With a bandgap of around 1.92 eV, Ba2InSbSe5 is a semiconductor. Another example is Ba0.75Sr1.25ZnWO6, with a bandgap of 3.58 eV.